With a gap of about 1.98 eV, CaIn2S4 is a semiconductor.

CuPb13Sb7S24 possesses a gap of about 1.44 eV.

For CsEuAsS3, the gap is 2.0 eV.

Take the gap of HgS to be 2.0 eV.

Another example is BS, with a gap of 3.1 eV.

The gap in BaHf0.64Zr0.36S3 amounts to about 1.96 eV.